Bandgap
- Hf: 0 eV
- RbHfCuSe3: 1.2 eV
- Hf3Fe(CuS4)2: 0.22 eV
- HfRe2: 0 eV
- CsHfCuSe3: 1.2 eV
- BaHf0.176Zr0.824S3: 1.88 eV